The accepted value for the band gap of Bi₂GaNbO₇ is 2.75 eV.

Eg(BiOBr0.875I0.125) = 2.0 eV.

Al₈Fe₄Np has a band gap of 0 eV. It is a metal.

NpRh₃ is a metal (Eg = 0 eV).